| Material | Eg (eV) |
|---|---|
| ThIr | 0 |
| CeIr3B2 | 0 |
| Ir3Lu | 0 |
| ZrIrSb | 1.9 |
| Bi2Ir | 0 |
| Bi2Ir2O7 | 0 |
| Sr3Ir4Sn13 | 0 |
| Eu2Ga3Ir | 0 |
| IrSb2 | 0.98 |
| Ir4Sc5Si10 | 0 |